compound, source, value [1e4 pm3/K]
"Cu3AsS4 (Pmn21, powder, 298.15 to 573 K): rise of the unit-cell volume (Z = 2) with temperature, 298 to 573 K", measured, 1.49